Cs(SbS₂)₂'s band gap is 2.05 eV. Another example is Nd₄InSbS₉, with a band gap of 2.12 eV. $E_g$(Sn2SbS1.5Se0.5I3) = 1.55 eV. What is the band gap of TaFeSb? It is 0.53 eV. LaCrSb₃ is a metallic conductor, and has no band gap. HoNi0.92Sb exhibits a band gap of about 0.15 eV.